The bandgap is 2.49 eV for Cs₂CdGe₃Se₈, 2.65 eV for CsPbBr1.2Cl1.8, 1.35 eV for Cs2WO1.3Cl4.7 and 2.12 eV for Cs₂ZnSn₃Se₈.